CuGe2P3
Forbidden gap: 0.9 eV

YFe4P12
Forbidden gap: 0 eV

ScV0.5P0.5O4
Forbidden gap: 3.46 eV

CeFe4P12
Forbidden gap: 0.13 eV